For BaRh₂, the energy gap is zero. BaAlGe is a metal, with no energy gap. Take the energy gap of BaCrO₄ to be 2.63 eV. KBa₂SnS₄Cl (Eg = 2.3 eV) is a semiconductor.